InSb2S4Cl is a semiconductor with a band gap of 1.8 eV. Ti2InC is a metal, with no band gap.